Fe2As (P4/nmm, on the Fe site with the larger moment, for Fe) by measurement -> ordered moment 2.05 μB
EuCo1.6Ni0.4As2 (I4/mmm, ThCr2Si2-type collapsed tetragonal, for Eu, 6 K) by measurement -> ordered moment 6.8 μB
EuFe2As2 (Fmmm, for Fe) by measurement -> ordered moment 1 μB
Fe2.05Ti0.95O4 (I41/amd, for Fe, 4.2 K) by measurement -> ordered moment 4.2 μB
Pb2VO(PO4)2 (P21/c, at 1.5 K, by neutron diffraction, on a single crystal, for V) by measurement -> ordered moment 0.68 μB
Na2IrO3 (C2/m, at a low temperature, by neutron diffraction, on a single crystal, for Ir) by measurement -> ordered moment 0.22 μB
RbFeS2 (C2/c, for Fe) by measurement -> ordered moment 1.83 μB
ErNi2B2C (I4/mmm, powder, for Er, 1.5 K) by measurement -> ordered moment 7.19 μB
FeCu2GeS4 (I-42m, powder, for Fe, 4.2 K) by measurement -> ordered moment 3.5 μB
Fe3Si (Fm-3m, DO3 ordered, for Fe) by measurement -> ordered moment 1.35 μB
Mn(BiSe2)2 (C2/m, for Mn, 4.2 K) by measurement -> ordered moment 3.45 μB
Mn3Zn0.99N (Pm-3m, for Mn, 80 K) by measurement -> ordered moment 2.44 μB
SrFeO2 (P4/mmm, at 10 K, by neutron diffraction, on a powder, for Fe) by measurement -> ordered moment 3.6 μB
Fe3Si (Fm-3m, film, 8 nm, for Fe, 14 K) by measurement -> ordered moment 1.76 μB
Tb2Ni3Si5 (Ibam, polycrystal, for Tb, 2 K) by measurement -> ordered moment 7.87 μB
PrCo2P2 (I4/mmm, at 1.5 K, by neutron diffraction, on a polycrystal, for Pr) by measurement -> ordered moment 2.75 μB